Reported measurements

CsZnTlF6 (Fd-3m) | experimental | unit cell a = 10.62 Å
EuAl3Pd2 (P6/mmm) | experimental | unit cell a = 9.46 Å, c = 4.275 Å, 18.41 Å³ per atom